CrAgP2S6 (P2/c, 293 K) | experimental | unit cell 20.25 Å³ per atom
MnCuO2 (C2/m) | experimental | unit cell 11.38 Å³ per atom
ZnFe2O4 (Fd-3m, nanostructure, 295 K) | experimental | unit cell a = 8.447 Å
Zn7Sb8Ru9 (Fm-3m, 293 K) | experimental | unit cell a = 11.906 Å, 17.58 Å³ per atom
RbRhF6 (R-3, powder) | experimental | unit cell a = 7.61 Å
TmOs2Si2 (I4/mmm) | experimental | unit cell a = 4.124 Å
SnPSe3 (Pc, 173 K) | experimental | unit cell a = 6.814 Å, b = 7.717 Å, c = 11.694 Å
Pr2AlCo2 (Immm) | experimental | unit cell a = 4.159 Å, b = 5.573 Å, c = 8.74 Å, 20.26 Å³ per atom
CaMn2Ge2 (I4/mmm) | experimental | unit cell a = 4.17 Å, c = 10.88 Å, 18.92 Å³ per atom
NaH7C9O7 (P-1, 296 K) | experimental | unit cell a = 7.053 Å, b = 7.124 Å, c = 10.566 Å
Ir0.84Ru0.06Os0.10 (Fm-3m) | experimental | unit cell a = 3.832 Å
LaNbO4 (C2/c, powder) | experimental | unit cell c = 5.203 Å